Reported measurements

formula	band gap (lab-measured) [eV]
AgNbO3 (Pbcm, polycrystal, UV-vis absorption)	2.8
CrFeO3 (R-3c, diffuse reflectance at room temperature)	1.67
ZnO (P63mc, film, wurtzite, UV-Vis spectrophotometry, 300 K)	3.25
Zn2In2S5 (P63mc, powder, diffuse reflectance)	2.61
Eu(InAs)2 (P63/mmc, infrared interband onset (inverted gap))	0.1
C14H10 (P21/c, upper end of the quoted range of measured gaps)	4.2
Cs2TeI6 (Fm-3m, powder, UV-vis absorption, 300 K)	1.5
Cs2AgFeCl6 (Fm-3m, cubic double perovskite, UV-Vis diffuse reflectance)	1.6
RuSe2 (Pa-3, optical absorption)	0.76
CuCSN (R3m, 3-layer polytype, film, optical absorption edge)	3.97
GaAgO2 (Pna21, powder)	2.19
LaOBiS2 (P4/nmm, ceramic, layered BiS2-type, ultraviolet photoemission, 300 K)	1.1
Ag2MoO4 (Fd-3m, nanostructure, optical measurement)	3.37
CsCu5S3 (Pmma, UV-vis diffuse reflectance)	1.41
Bi2Se3 (R-3m, film, rhombohedral tetradymite, infrared ellipsometry, 10 K)	0.21
Be3N2 (Ia-3, film, ellipsometry)	3.8
CuRhO2 (R-3m, 3-layer polytype, powder, absorption edge in diffuse reflectance)	1.9
CuGa0.28In0.72Se2 (I-42d, absorption edge from reflectance and transmittance)	1.18
CsPbBr2.1Cl0.9 (Pnma, diffuse reflectance)	2.47
Cu2WS4 (I-42m, powder, diffuse reflectance)	2.1
RuSi (P213, activated resistivity)	0.31
Al0.23Ga0.77N (P63mc, wurtzite, deep-UV photoluminescence, 300 K)	3.88
La2NiMnO6 (P21/c, ceramic, monoclinic B-site ordered double perovskite, UV-visible absorption)	1.42
Sr5Nb4O15 (P-3c1, powder, diffuse reflectance onset)	4.04
GaP (P63mc, nanostructure, photoluminescence excitation, 10 K)	2.19
ZnO (P63mc, film, hexagonal wurtzite, UV-Vis absorption)	3.32
Cu4SnS4 (Pnma, powder, orthorhombic room-temperature phase, diffuse reflectance spectroscopy, 300 K)	0.92
TiO2 (P42/mnm, polycrystal, 93% dense, diffuse reflectance)	2.92
Cd0.96Ca0.04S (P63mc, film, optical transmission)	2.48
SrCu2O2 (I41/amd, film, optical transmittance)	3.24
YCuTe2 (P-3m1, ceramic, low-temperature trigonal)	0.6
BiRhO3 (Pnma, powder, diffuse reflectance)	1.3